Reported measurements

SiC (F-43m, 3-layer polytype, 4 K): Ionisation energy of the boron acceptor in cubic 3C-SiC, that is the height of its level above the valence-band maximum (positive is into the gap), for dilute boron doping, from photoluminescence at 4 K by measurement -> value 0.735 eV
GaSb (F-43m, nanostructure): Band gap of GaSb in the wurtzite structure, about 0.1 eV wider than the 0.75 eV measured for zinc-blende GaSb in the same nanowire by measurement -> value 0.84 eV
BaBrF (P4/nmm): Photon energy of the optical absorption band, inside the band gap, of the F(F-) centre (a fluorine vacancy holding one electron, neutral) in BaFBr, temperature and polarisation not stated by measurement -> value 2.5 eV
CdTe (F-43m, film): Band-gap bowing parameter b of CdTe1-xSex, with Eg(x) = x Eg(CdSe) + (1-x) Eg(CdTe) - b x(1-x); positive b means the gap lies below the linear interpolation, so Se on Te sites first narrows the gap (fit to films with x = 0 to 0.5 and a literature CdSe gap) by measurement -> value 0.78 eV
ZnSe (F-43m): Position of the Ni2+/Ni1+ acceptor level above the valence-band maximum of ZnSe (photoionization threshold; positive = above the valence band), dilute Ni of about 1e17 cm-3 by measurement -> value 1.85 eV
SiNi2 (Pnma): Activation energy of Ni lattice (not grain-boundary) self-diffusion in Ni2Si between 650 and 910 °C, attributed to a vacancy mechanism on the Ni sublattice. It is the energy to form plus move a Ni vacancy (positive = cost), not the formation energy alone, and the two Ni sites are not distinguished by measurement -> value 2.48 eV
AlV2O4 (Fd-3m): Activation energy of electrical conduction (not an optical gap) in charge-ordered rhombohedral AlV2O4 below 700 K, up from about 0.26 eV in the cubic Fd-3m phase above 700 K by measurement -> value 0.39 eV
Sb2Se3 (Pnma): Height of the Fermi level above the valence-band maximum at room temperature in an Sb2Se3 crystal made n-type by trace Cl (about 4e16 electrons per cm3; band gap 1.18 eV; Cl-free crystals are insulating). Positive means above the valence band. It is a Fermi-level position within about 30 nm of a cleaved surface, not the Cl donor level by measurement -> value 0.98 eV
Cu (Fm-3m): Formation enthalpy of a single Cu vacancy in pure fcc copper, from thermal-equilibrium vacancies (positive = costs energy; uncertainty 0.05 eV) by measurement -> value 1.31 eV
Li2O (Fm-3m): Energy by which the surface exciton of a Li2O single crystal lies below the bulk band gap, about 2 eV (positive means below the bulk gap; an excitonic loss peak, not a shift of the one-particle gap) by measurement -> value 2 eV
GaN (P63mc, 18 K): Photon energy at the maximum of the yellow luminescence band of Be-doped GaN at 18 K (electron falling into the deep polaronic state of neutral Be on a Ga site); dilute Be (up to 2e19 cm-3) by measurement -> value 2.15 eV
InP (F-43m, film): Band-gap bowing parameter b of InP(1-x)Sb(x), the same at 10 K and 300 K; positive b means the gap lies b*x*(1-x) below the straight line from InP to InSb by measurement -> value 1.52 eV
Cs2TeCl6 (Fm-3m, powder): Indirect optical (Tauc) gap at a pressure of 10.2 GPa, down from 2.57 eV at 0.4 GPa by measurement -> value 2.51 eV
GaP (F-43m, film): Bowing parameter c of the direct (Γ) band gap of GaP1-xSbx, fitted over the whole composition range; positive means the gap lies c·x(1-x) below the straight line between GaP and GaSb by measurement -> value 3.11 eV
GdAlO3 (Pnma, powder): Depth below the conduction-band bottom of the electron trap made by 1% Dy on the Gd site (Dy3+/Dy2+ level; positive means inside the gap), from the thermoluminescence glow peak of powder co-doped with 1% Ce by measurement -> value 0.75 eV
C (P63/mmc): Fundamental (indirect) band gap of carbon in the cubic diamond structure (Fd-3m) instead of graphite; the gap of diamond itself, not a difference by measurement -> value 5.48 eV
ZnSe (F-43m, 9 K): Hydrostatic deformation potential a = dE/dlnV of the near-band-gap exciton transitions of ZnSe at 9 K, from pressures up to 80 kbar (negative: the gap widens as the volume is compressed) by measurement -> value -4.37 eV
CoPt (P4/mmm): Activation energy of vacancy-mediated change in chemical long-range order in equiatomic CoPt; read as the sum of the vacancy formation and migration energies (not the formation energy alone), with Co and Pt vacancies not told apart by measurement -> value 2.52 eV
WSe2 (P63/mmc, monolayer): absolute (hydrostatic) deformation potential of direct Kc-Kv gap, dE/(exx+eyy+ezz), Poisson ratio 0.19 by measurement -> value -8.5 eV
LaB6 (Pm-3m, (100) face): Work function of the (100) face of a thick LaB6 single crystal, from the Richardson plot of a hot thermionic cathode (not a room-temperature value) by measurement -> value 2.86 eV
CaMnO3 (Pnma, film): Largest shift of the optical absorption edge to higher photon energy (positive = blue shift) when an epitaxial pseudocubic (001) CaMnO3 film on SrTiO3 is thinned from 62.9 nm to 4.1 nm, about 0.5 eV, read at a fixed absorption coefficient of 2.5e5 cm-1 (photon energies of 2 to 2.5 eV) and not from an extrapolated band gap. In-plane tensile strain also rises from 0.8% to 5.0% on thinning; the authors attribute the change in the thinnest films mainly to the free surface by measurement -> value 0.5 eV
Ag (Fm-3m): Formation energy of a single Ag vacancy in silver, from quenched-in vacancies (positive is the energy cost of creating one vacancy; uncertainty 0.04 eV) by measurement -> value 1.1 eV